Measured properties

## Ho2SbO2 (I4/mmm, 293 K)
Experimental results
unit cell: a = 3.828 Å

## C16H8F2N2O2 (P21/c, 100 K)
Experimental results
unit cell: a = 8.273 Å, b = 6.06 Å, c = 12.25 Å